Ca₂Sn has a 0.9 eV band gap. The valence and conduction bands of Tl0.8In0.8Sn0.2Se2 are separated by about 1.79 eV. The band gap of Na₂ZnSn₂S₆ (2.71 eV) is narrower than that of Li₂BaSnS₄ (3.07 eV). The band gap of Ca₃Rh₄Sn₁₃ is 0 eV, as it is metallic. The band gap of Cs₂Sn₂IBr₅ (1.71 eV) is narrower than that of Ba₂SnS₅ (2.38 eV). E_g(SnS0.4Se1.6) = 1.41 eV. The band gap of Cs2Sn0.5Ti0.5Br6 is around 1.82 eV. The conduction band of NaSnAsS₄ lies 2.17 eV above its valence band.